Values from experiment

composition	value (experimental) [K per unit y]
Mn2Sb (P4/nmm, polycrystal): Rate at which the ferrimagnetic Curie temperature falls with the fraction y of Sb replaced by Sn, for y from 0 to 0.15 (positive means a decrease; 1.94 K per 1% of Sb replaced)	194